Zn0.51Mn0.49Ga2Se4
Band gap: 2.38 eV

HgGa2S4
Band gap: 2.84 eV

CsGaS3
Band gap: 2.78 eV

In0.7Ga0.3As
Band gap: 0.58 eV

Cu0.675Ga0.62Ge0.365S2
Band gap: 2.24 eV

In0.14Ga0.86Sb
Band gap: 0.55 eV

LiBa2GaS4
Band gap: 3.54 eV

Ga0.938In0.062As0.059Sb0.941
Band gap: 0.64 eV

AgGaSiSe4
Band gap: 2.63 eV

GaP0.5As0.5
Band gap: 2.03 eV